Experimental results

TaSe2 (P63/mmc, powder): Te content x in TaSe2-xTex (1% of the Se replaced) that is already enough to change the stacking of 2H-TaSe2 to the 3R polytype in powders sintered at 1000 C; it is the lowest Te content reported, so an upper bound on the range of the 2H phase | measured | value 0.02 x in TaSe2-xTex